Q: What unit cell has been measured for Sb2S2O (P-1)?
A: a = 8.14 Å, b = 10.7 Å, c = 5.78 Å.

Task: give the experimental result for C6HNCl6 (Pbcm, 293 K).
Answer: unit cell a = 8.31 Å, b = 17.02 Å, c = 7.32 Å, 18.5 Å³ per atom

Q: What unit cell has been measured for Al2P2H9NO11 (P21/c, 115 K)?
A: 8.5 Å³ per atom.

Q: What unit cell has been measured for BaZr(PO4)2 (C2/m, powder, 298 K)?
A: a = 8.56 Å, b = 5.31 Å, c = 7.9 Å.

Q: What unit cell has been measured for WSe2 (P63/mmc, powder, 2H hexagonal, 300 K)?
A: a = 3.29 Å, c = 12.98 Å.

Q: What unit cell has been measured for Sn2SbS2I3 (Cmcm)?
A: b = 14.06 Å.

Q: What unit cell has been measured for CuP4O11 (P-1)?
A: 12.3 Å³ per atom.

Q: What unit cell has been measured for Dy0.75Ca0.25MnO3 (Pnma, 295 K)?
A: a = 5.62 Å, b = 7.48 Å, c = 5.32 Å.

Task: give the experimental result for Fe1.02Te0.8Se0.2 (P4/nmm, 300 K).
Answer: unit cell a = 3.81 Å, c = 6.18 Å

Task: give the experimental result for Si3N4 (P63).
Answer: unit cell a = 7.59 Å, c = 2.9 Å, 10.4 Å³ per atom

Q: What unit cell has been measured for Ca2NiWO6 (P21/c, powder, 295 K)?
A: b = 5.54 Å.

Q: What unit cell has been measured for TiCrAgS4 (P-3m1)?
A: a = 3.45 Å, c = 6.45 Å.

Q: What unit cell has been measured for C2H9O8N11 (C2/c, 100 K)?
A: 9.2 Å³ per atom.

Q: What unit cell has been measured for Mg0.5Zn0.5Fe2O4 (Fd-3m, ceramic, cubic spinel)?
A: a = 8.43 Å.

Q: What unit cell has been measured for ZrInAu2 (Fm-3m)?
A: a = 6.73 Å, 19.1 Å³ per atom.

Task: give the experimental result for FeCr2Te4 (C2/m, 300 K).
Answer: unit cell b = 3.94 Å

Q: What unit cell has been measured for Zn0.75Fe2.25O4 (Fd-3m, spinel)?
A: a = 8.44 Å.

Task: give the experimental result for C10H10O3 (P-1, 298 K).
Answer: unit cell 9.6 Å³ per atom

Task: give the experimental result for W0.7Mo0.3B2 (P63/mmc).
Answer: unit cell a = 2.99 Å, c = 13.91 Å

Task: give the experimental result for LiCSO3F3 (P21/c, 293 K).
Answer: unit cell 13.8 Å³ per atom

Task: give the experimental result for Sr2Pd3P3 (Immm).
Answer: unit cell a = 4.2 Å, b = 4.21 Å, c = 34.23 Å

Task: give the experimental result for VB2 (P6/mmm).
Answer: unit cell a = 2.98 Å, c = 3.05 Å, 7.8 Å³ per atom

Q: What unit cell has been measured for Zn0.3Cu0.7Fe2O4 (Fd-3m)?
A: a = 8.39 Å.

Task: give the experimental result for SmBrO (P4/nmm).
Answer: unit cell a = 3.94 Å, c = 7.9 Å, 20.5 Å³ per atom

Task: give the experimental result for Fe2.55Ga0.45O4 (Fd-3m, nanostructure).
Answer: unit cell a = 8.38 Å

Q: What unit cell has been measured for CuIr2S4 (Fd-3m, cubic spinel)?
A: a = 9.85 Å.

Task: give the experimental result for Cd2CuP2O8 (P-1, 295 K).
Answer: unit cell 12.5 Å³ per atom

Q: What unit cell has been measured for LiFeAs (P4/nmm, tetragonal 111 type)?
A: c = 6.36 Å.

Task: give the experimental result for FeP2O6 (C2/c, 295 K).
Answer: unit cell 12.1 Å³ per atom

Task: give the experimental result for Zr2SeC (P63/mmc, powder, 211 MAX phase, hexagonal).
Answer: unit cell a = 3.46 Å, c = 12.52 Å

Task: give the experimental result for Hg3S2Cl2 (Pm-3n).
Answer: unit cell a = 17.93 Å

Task: give the experimental result for Ni0.092Fe2.902O4 (Fd-3m, 295 K).
Answer: unit cell a = 8.39 Å